{"formula": "Ni3(SeO3)3H2O (P-1, from a fit above 100 K, by magnetic susceptibility)", "source": "experimental", "Curie-Weiss temperature [K]": -85}
{"formula": "Na2Cu2TeO6 (C2/m, fitted between 300 and 600 K, from the magnetic susceptibility)", "source": "experimental", "Curie-Weiss temperature [K]": -87}
{"formula": "Ni2MnSn (Fm-3m, for Mn)", "source": "experimental", "Curie-Weiss temperature [K]": 356}
{"formula": "CeFeGe3 (I4mm, on a polycrystal, for Ce)", "source": "experimental", "Curie-Weiss temperature [K]": -92}
{"formula": "U2RhIn8 (P4/mmm, along c, from a Curie–Weiss fit, on a single crystal)", "source": "experimental", "Curie-Weiss temperature [K]": -240}
{"formula": "GeRhTm (Pnma, from a Curie–Weiss fit, on a polycrystal, for Tm)", "source": "experimental", "Curie-Weiss temperature [K]": -4.4}
{"formula": "NaVGe2O6 (C2/c, give or take 5, from the magnetic susceptibility, on a powder)", "source": "experimental", "Curie-Weiss temperature [K]": -39}
{"formula": "NiWO4 (P2/c, along b, by magnetic susceptibility, on a single crystal)", "source": "experimental", "Curie-Weiss temperature [K]": -85}
{"formula": "Bi2NiMnO6 (C2, roughly, from the magnetic susceptibility, on a polycrystal)", "source": "experimental", "Curie-Weiss temperature [K]": 140}
{"formula": "Ce5CuPb3 (P63/mcm, from the magnetic susceptibility, on a polycrystal)", "source": "experimental", "Curie-Weiss temperature [K]": -22}
{"formula": "Co4B6O13 (I-43m, fitted above 100 K, from the magnetic susceptibility, on a single crystal)", "source": "experimental", "Curie-Weiss temperature [K]": -190}
{"formula": "CuCrO4 (Cmcm, from the susceptibility above 150 K, on a polycrystal, for Cu)", "source": "experimental", "Curie-Weiss temperature [K]": -56}